Reported measurements

Experiments find that InSb3F18 (P-3c1, 200 K) has a unit cell of a = 8.719 Å, c = 9.522 Å, 14.25 Å³ per atom.
Experiments find that AgBH8C4N8F4 (P-1) has a unit cell of 11.02 Å³ per atom.
Experiments find that Gd2(Zn2Ge)3 (P-62m, powder) has a unit cell of a = 7.594 Å, c = 4.029 Å.
Experiment gives H8PtC2N2O3 (P212121, 298 K) a unit cell of a = 5.629 Å, b = 7.285 Å, c = 14.111 Å, 9.04 Å³ per atom.
Experiment gives Tb5AgS8 (I-43d) a unit cell of a = 8.35 Å.
Experiment gives K2U2MoO10 (P21/c) a unit cell of 17.03 Å³ per atom.
Experiments find that LaAlO3 (R-3c) has a unit cell of a = 5.36 Å, c = 13.086 Å, 10.85 Å³ per atom.
Experiments find that La0.32Gd0.68 (R-3m, 9-layer polytype) has a unit cell of a = 3.664 Å, c = 26.518 Å.
Experiment gives NbAgH4C4N2OF4 (Cmce, 296 K) a unit cell of a = 14.301 Å, b = 7.82 Å, c = 15.008 Å, 12.34 Å³ per atom.
Experiments find that HoVO4 (I41/a, powder) has a unit cell of a = 5.021 Å, c = 11.209 Å.
Experiments find that Ti5.108Ge2.165Al0.727 (P63/mcm) has a unit cell of a = 7.589 Å, c = 5.239 Å.
Experiments find that V0.25Ta0.75Se2 (P-3m1) has a unit cell of c = 6.18 Å.